E_g(Cd0.45Mg0.55Se) = 2.82 eV.

For Mg2GeSe4, E_g = 2.02 eV.

The valence and conduction bands of MgWO4 are separated by 4.06 eV.

What is the band gap of BaFMgBi? It is 0.9 eV.

MgSe exhibits a band gap of approximately 4.05 eV.

How wide is the band gap in MgTi2(PO5)2? It's 3.37 eV.

It takes approximately 0.5 eV to lift an electron across the band gap of LuFe2O4.

Lu3Al5O12 is an insulator whose band gap is approximately 7.0 eV.

LuCu2Si2 is a metal (E_g = 0 eV).

LuCoC2 is a metal (E_g = 0 eV).